The band gap of BaRu₂As₂ is 0 eV, as it is metallic. V₃As is metallic, so its band gap is 0 eV.